EuGePt is metallic, so its bandgap is 0 eV. For SmPt3Si, the bandgap is zero. CePt3B is metallic, so its bandgap is 0 eV. CaPtAs has a bandgap of 0 eV. It is a metal. For Ba2Pt9B6, the bandgap is zero. PtTi3 is a metal, with no bandgap. PtCoO2 has no bandgap: it is a metal. The bandgap of UPt4Ge12 is 0 eV, as it is metallic. SrPtGe3 is a metal ($E_g$ = 0 eV). V3Pt is metallic, so its bandgap is 0 eV.